The energy gap in ScV0.2P0.8O4 amounts to 4.18 eV. Ni3V2O8 has a 2.29 eV energy gap.